Co9S8 is a metal (E_g = 0 eV).

Li4MgGe2S7 possesses a band gap of 4.12 eV.

The band gap of CuLaPbS3 (1.5 eV) is narrower than that of Pb4SCl6 (2.5 eV).

For Ag6PS5Br, the band gap is 1.95 eV.

The accepted value for the band gap of Ba2FeSbS5 is around 0.95 eV.